| Crystal | Bandgap (eV) |
|---|---|
| Bi2Te2Se | 0.3 |
| tellurium(IV) oxide (TeO2) | 3.8 |
| cadmium(II) telluride (CdTe) | 1.48 |
| gallium sesquitelluride | 1.1 |
| Cd0.95Be0.05Te | 1.64 |
| Sb1.97Cr0.03Te3 | 0.17 |